The band gap is 4.39 eV for CuAlBrCl3, 4.88 eV for (Al0.11Ga0.89)2O3, 0 eV for AlTh2, 0 eV for Zr2Al, 0 eV for Zr3Al2, 0.65 eV for Ca3AlSb3, 0 eV for Al2NpPd5, 0 eV for TaAl3, 0 eV for Fe3Al and 0 eV for Ca4Al2O6Fe2As2.